The band gap is 7.42 eV in CsB3O5, against 3.1 eV in CsHgNCl2O3.

Cs2Au2Br6 ($E_g$ = 1.6 eV) is a semiconductor.

CsCuTeS3 possesses a band gap of 2.15 eV.

What is the band gap of CsPb2Cl0.93Br4.07? It is around 3.88 eV.

Cs3AuP2Se8 has a wider band gap (2.24 eV) than Cs2Ga2Se5 (2.08 eV).

The band gap of CsH3(SeO3)2 is 4.77 eV.

$E_g$(Cs2HgSn3S8) = 2.72 eV.

How wide is the band gap in CsAl0.33W1.67O6? It's about 3.5 eV.